{"formula": "TiSi2 (Fddd)", "source": "experimental", "Young's modulus [GPa]": 278.1}